The valence and conduction bands of Na2KSb are separated by 1.0 eV. With a band gap of 2.25 eV, NaCu2O2 is a semiconductor.